Ir2Y3 is a metal, with no bandgap.

With a bandgap of about 0.42 eV, Na2IrO3 is a narrow-gap material.

ZrIr2 is metallic, so its bandgap is 0 eV.

Nb3Ir is a metallic conductor, and has no bandgap.

IrTe2 is metallic, so its bandgap is 0 eV.

Ir3Lu is a metal, with no bandgap.

V3Ir is metallic, so its bandgap is 0 eV.

The bandgap of Bi2Ir2O7 is 0 eV, as it is metallic.

CeIr5 is a metallic conductor, and has no bandgap.

Take the bandgap of Li2IrO3 to be approximately 0.34 eV.